| Crystal | Band-gap energy (eV) |
|---|---|
| LaZn₃P₃ | 0.4 |
| LaCrO₃ | 3.21 |
| La₂O₃ | 6.0 |
| LaGaS₂O | 3.0 |
| La₄Ti₃O₁₂ | 3.9 |
| La₂S₃ | 2.8 |
| LaCrSb₃ | 0 |
| LaFe0.5Mo0.5O3 | 2.03 |
| La₃Ir₃O₁₁ | 0.06 |
| LaTiO₃ | 0.2 |